Silver aluminum sulfide is a wide-gap material whose band gap is 3.13 eV. LiAg₃(RuO₃)₂ is known to have a band gap of approximately 0.1 eV. AgBi is a metal (E_g = 0 eV). For AgAs₂La, the band gap is zero.